| Material | Eg (eV) |
|---|---|
| ZnSnAs₂ | 0.7 |
| ZrRhSi | 0 |
| Zr₃Al₃C₅ | 0 |
| ZrNb₆ | 0 |
| ZrRuSi | 0 |
| BaZrO₃ | 5.3 |
| Zr0.2Ti0.8S3 | 1.19 |
| NaZrCuSe₃ | 1.0 |
| ZrSe₂ | 1.2 |
| Zr₃Al₂ | 0 |